CdTe (F-43m): Cubic lattice constant of rocksalt CdTe just above the zinc blende to rocksalt transition (about 32 kbar), against 6.33 A for zinc blende near the same pressure and 6.48 A at ambient pressure | experimental | value 5.96 A